Laboratory data

In the laboratory, HoIn3 (Pm-3m) shows a unit cell of a = 4.57 Å, 23.86 Å³ per atom.
In the laboratory, Nb5P7O30 (C2/c, 293 K) shows a unit cell of 13.62 Å³ per atom.
In the laboratory, In2Au (Fm-3m) shows a unit cell of a = 6.502 Å, 22.91 Å³ per atom.
According to lab measurements, HgH10C5Br4N2O (P21/c, 296 K) has a unit cell of 14.40 Å³ per atom.
According to lab measurements, Mn1.84Al0.32Si0.84S4 (Pnma) has a unit cell of b = 7.396 Å, c = 5.928 Å.
According to lab measurements, ThP2O9 (Pbca) has a unit cell of a = 8.789 Å, b = 9.199 Å, c = 18.642 Å, 15.70 Å³ per atom.
In the laboratory, SrGe2 (Pnma) shows a unit cell of a = 8.74 Å, c = 11.24 Å.
In the laboratory, H14C10N4O3 (P-1, 298 K) shows a unit cell of 9.83 Å³ per atom.
In the laboratory, Au0.67Ag0.33Te2 (C2/m, 298 K) shows a unit cell of b = 4.437 Å.
In the laboratory, Ta2SnO6 (Cc) shows a unit cell of 12.85 Å³ per atom.
According to lab measurements, NiI2C8H8N4 (I4/mmm, powder, tetragonal layered, 100 K) has a unit cell of a = 7.058 Å, c = 12.256 Å.
In the laboratory, C10H17NO (P1, 298 K) shows a unit cell of 8.70 Å³ per atom.
In the laboratory, SmInAu2 (Fm-3m) shows a unit cell of a = 6.973 Å, 21.19 Å³ per atom.
According to lab measurements, C11H24Cl6Ga2Te2 (P-1, 100 K) has a unit cell of a = 6.435 Å, b = 13.119 Å, c = 14.261 Å.
In the laboratory, C7H10NO5 (P-1, 298 K) shows a unit cell of 9.09 Å³ per atom.
In the laboratory, C4HClN (P-1, 296 K) shows a unit cell of 12.89 Å³ per atom.
According to lab measurements, Sb1.42Cr0.58Te3 (R-3m, film) has a unit cell of c = 30.057 Å.
According to lab measurements, C10H14CoN8O2 (C2/m, 293 K) has a unit cell of 10.68 Å³ per atom.
According to lab measurements, MoAs2 (C2/m) has a unit cell of a = 9.064 Å, b = 3.295 Å, c = 7.715 Å.
In the laboratory, Cu3Sb0.96Ge0.04Se4 (I-42m, 98.2% dense) shows a unit cell of a = 5.648 Å, c = 11.248 Å.
In the laboratory, Sr3Sn2O7 (Cmc21, n=2 Ruddlesden-Popper, polar orthorhombic A21am, A21am setting) shows a unit cell of a = 5.733 Å, b = 5.706 Å, c = 20.664 Å.
In the laboratory, Cs2HgSe2 (Pbam, 100 K) shows a unit cell of a = 8.185 Å, b = 10.33 Å, c = 4.711 Å, 39.83 Å³ per atom.
In the laboratory, Bi7O5F11 (C2, 293 K) shows a unit cell of 14.85 Å³ per atom.
According to lab measurements, BeTl2F4 (Pnma, 2 K) has a unit cell of a = 7.677 Å, b = 5.804 Å, c = 10.313 Å, 16.41 Å³ per atom.